Experimental results

Bi2Fe4O9 (Pbam, roughly, to a Pbnm structure with the 6.0 Å axis doubled, at room temperature, by x-ray diffraction) by measurement -> transition pressure 7 GPa
GaAsO4 (P3121, roughly, to a triclinic, nearly orthorhombic phase, at room temperature, by x-ray absorption, on a powder) by measurement -> transition pressure 9 GPa
YVO4 (I41/amd, roughly, to the scheelite type, by optical absorption, on a single crystal) by measurement -> transition pressure 7.4 GPa